Another example is C8H22N2O20, with a bandgap of around 4.01 eV.

How wide is the bandgap in YTaN2O? It's 2.1 eV.

$E_g$(potassium triniobate (KNb3O8)) = 3.7 eV.

With a bandgap of about 2.0 eV, lanthanum tantalum oxynitride is a semiconductor.

Lu2O2Bi has a bandgap of 0 eV. It is a metal.

Cu(OH)Cl exhibits a bandgap of around 2.4 eV.

The valence and conduction bands of LaMg0.6667Ta0.3333O3 are separated by 4.6 eV.

The conduction band of La2MoO6 lies about 3.65 eV above its valence band.

Praseodymium ruthenate is characterized by a bandgap of about 0.25 eV.

Another example is Ti0.995V0.005O2, with a bandgap of around 3.21 eV.